The band gap is 0.29 eV for Cu2.95SbSe4 and 3.91 eV for ScCuCa0.01O2.